How wide is the band gap in LaOBiS2? It's 1.0 eV.

The band gap of HoVO4 (3.79 eV) is narrower than that of Gd2SiO5 (5.95 eV).

Ba2TeO has a band gap of 2.93 eV.

For Ba2YTaO6, the band gap is 4.6 eV.

It takes around 3.14 eV to lift an electron across the band gap of NaNO2.